Some typical values of the band gap are 7.9 eV for Ca0.999Eu0.001MgSi2O6, 6.89 eV for Ba1.9Eu0.1MgSi2O7, 0 eV for EuRhIn, 1.84 eV for K2EuGeSe5, 1.97 eV for HgEuGeSe4, 1.7 eV for europium(II,III) sulfide (Eu3S4), 2.35 eV for Eu2ZnGe2S6O, 2.0 eV for LiEuPSe4, 0 eV for EuCo2Si2 and 0 eV for europium.